| formula | unit cell, experimental |
|---|---|
| H12C4S2O3 (Pnma, 120 K) | a = 12.616 Å, b = 8.242 Å, c = 7.54 Å, 9.33 Å³ per atom |
| ErBiW2O9 (Pnma, 293 K) | a = 32.112 Å, b = 5.64 Å, c = 3.958 Å, 13.79 Å³ per atom |